Bandgap
- Bi₂Sn₂O₇: 2.75 eV
- Nb₅GaSn₂: 0 eV
- SnS1.4Se0.6: 1.65 eV
- Si0.068Ge0.916Sn0.016: 0.71 eV